Reported measurements

| composition | magnetic order, measured |
|---|---|
| YbAgGe (P-62m, hexagonal ZrNiAl-type, 0.1 K) | antiferromagnetic |
| Ti2FeO5 (Cmcm, by magnetisation and heat capacity, on a single crystal, at low temperature) | antiferromagnetic |
| Ce2CuGe6 (Amm2, from magnetic and electrical properties, on a single crystal) | antiferromagnetic |
| MnI2 (P-3m1, in a proper screw with k = (0.181, 0, 0.439), at low temperature) | antiferromagnetic |